As3Pd5 is a metallic conductor, and has no band gap.

What is the band gap of LaPd2Si2? It has none, as it is a metal.

Te2Pd has no band gap: it is a metal.

For PdS2, the band gap is around 0.7 eV.

What is the band gap of Cu3Pd? It has none, as it is a metal.

For CeAlPd, the band gap is zero.